Li₂CdSiS₄ exhibits a bandgap of around 3.76 eV. KCeSiS₄ possesses a bandgap of about 2.68 eV. For TiSiRu₂, Eg = 0.24 eV. What is the bandgap of magnesium silicon arsenide (MgSiAs₂)? It is 1.83 eV.